| Compound | $E_g$ (eV) |
|---|---|
| Ca2BN2Cl | 3.99 |
| HfN | 0 |
| C8H22N2OBi2I8 | 1.91 |
| BaNbO2N | 1.7 |
| CuNbN2 | 1.3 |
| C22H18NPCuI | 2.3 |
| LuN | 1.6 |
| Th3N4 | 1.7 |
| MgSnN2 | 2.3 |
| Li0.95Zn0.05Ge1.95Ga0.05N3 | 3.81 |